Laboratory data

## Sr2MgSi2O7 (P-421m, from the absorption and Stokes shift)
Measured results
Eu2+ emission energy: 2.63 eV

## Ba2MgSi2O7 (C2/c, as the absorption less the Stokes shift, from compiled spectroscopic data)
Measured results
Eu2+ emission energy: 2.47 eV